Forbidden gap
- Ge5Ir3La2: 0 eV
- Li4CdGe2S7: 3.6 eV
- Ba3GeO: 0.58 eV
- BaCdGeSe4: 1.77 eV